Values from experiment

- NbSe2 (P63/mmc): Ti fraction x on the Nb sites at the lower end of the narrow range (x = 0.05 to 0.09) in which Nb(1-x)Ti(x)Se2 forms the 4Hb polytype, with alternating octahedral and trigonal-prismatic layers, instead of the 2H structure of pure NbSe2: value (experimental) 0.05 Ti atoms per metal site